Measurements on SiC (F-43m, 3-layer polytype, 295 K) yield an electron mobility of 1000 cm²/(V s).

Measurements on CsBi4Te6Sn0.005 (C2/m, 2.1e+19 carriers per cm³, Hall, 295 K) yield an electron mobility of 325 cm²/(V s).

Measurements on PbS (Fm-3m, 295 K) yield an electron mobility of 500 cm²/(V s).

By experiment, one obtains for Bi2SeS2 (Pnma, polycrystal, 99% dense, 6e+18 carriers per cm³, Hall, 295 K) an electron mobility of 21.1 cm²/(V s).

Measurements on GaAs0.73P0.27 (F-43m, 295 K) yield an electron mobility of 4900 cm²/(V s).

Measurements on CsPbBr3 (Pnma, drift, 295 K) yield an electron mobility of 181 cm²/(V s).

Measurements on InSb (F-43m, 300 K) yield an electron mobility of 77000 cm²/(V s).

Measurements on Sb2Se3 (Pnma, 300 K) yield an electron mobility of 15 cm²/(V s).

Measurements on ZrCo0.94Pd0.06Bi (F-43m, 97.9% dense, 5e+20 carriers per cm³, Hall, 295 K) yield an electron mobility of 10.1 cm²/(V s).

By experiment, one obtains for C (Fd-3m, Hall, 295 K) an electron mobility of 1800 cm²/(V s).

Measurements on CaZn2N2 (P-3m1, film, 150 nm, Hall, 295 K) yield an electron mobility of 12 cm²/(V s).

By experiment, one obtains for Bi2TeO2 (I4/mmm, polycrystal, 295 K) an electron mobility of 47 cm²/(V s).

By experiment, one obtains for Zn0.15Cd0.85S (P63mc, 1.2e+17 carriers per cm³, Hall, 300 K) an electron mobility of 235 cm²/(V s).

By experiment, one obtains for GaN (F-43m, film, 800 nm, 3e+19 carriers per cm³, Hall, 300 K) an electron mobility of 82 cm²/(V s).

By experiment, one obtains for SiC (P63mc, 4-layer polytype, 1.1e+14 carriers per cm³, in the basal plane, Hall, 295 K) an electron mobility of 981 cm²/(V s).

Measurements on VFeSb (F-43m, polycrystal, 7.4e+19 carriers per cm³, Hall, 300 K) yield an electron mobility of 60 cm²/(V s).

By experiment, one obtains for La0.03Ba0.97SnO3 (Pm-3m, film, 200 nm, 2.2e+20 carriers per cm³, Hall, 295 K) an electron mobility of 64 cm²/(V s).

Measurements on TiNiSn (F-43m, polycrystal, Hall, 295 K) yield an electron mobility of 30 cm²/(V s).

By experiment, one obtains for Ag2Te (P21/c, 300 K) an electron mobility of 8000 cm²/(V s).

By experiment, one obtains for Mg2Sn (Fm-3m, Hall, 300 K) an electron mobility of 320 cm²/(V s).

Measurements on Cu0.8Ag0.2In5S8 (Fd-3m, 7e+14 carriers per cm³, Hall, 300 K) yield an electron mobility of 75 cm²/(V s).

Measurements on La0.03Ba0.194Sr0.776SnO3 (Pnma, 300 nm, Hall, 295 K) yield an electron mobility of 6 cm²/(V s).

Measurements on Pb5.01Se2S3 (Fm-3m, Hall, 295 K) yield an electron mobility of 633 cm²/(V s).

Measurements on BiSe (P-3m1, 4e+20 carriers per cm³, Hall, 295 K) yield an electron mobility of 20 cm²/(V s).